calcium orthostannate (Ca₂SnO₄)
Gap: 5.05 eV

KGaSnS₄
Gap: 2.1 eV

Tl₂SnHgSe₄
Gap: 1.26 eV

Li₂ZnSnSe₄
Gap: 2.0 eV

SnS1.74Se0.26
Gap: 1.92 eV

stannous chloride
Gap: 3.9 eV